The band gap of copper cobalt sulfide (CuCo2S4) is 0 eV, as it is metallic.

Zr2Co is a metal, with no band gap.